Values from experiment

formula, source, value [at% Nb]
"FeCo (Pm-3m): Solid solubility limit of Nb in equiatomic FeCo (approximate, in atomic percent of the alloy); Nb added beyond this amount precipitates as a Nb-rich paramagnetic phase. The temperature and the site taken by Nb are not stated", lab-measured, 0.3